dysprosium orthoniobate
Band gap: 4.93 eV

UTeO
Band gap: 0 eV

Bi2TeO5
Band gap: 3.21 eV

thallium(III) oxide (Tl2O3)
Band gap: 1.4 eV